Table 7. Bandgap of some solids
Material	Eg (eV)
Cu0.88Ag0.1InTe2	0.96
AgGaSiSe4	2.63
AgCNO	4.0
Na0.3K0.7Ag2PS4	2.89
AgAlP2Se6	2.42
CdAg2(PS3)2	2.49
pentasilver orthoperiodate (Ag5IO6)	1.4
Ag2ZnSiS4	3.28
AgBi2	0
Ag6HgSiSe6	1.0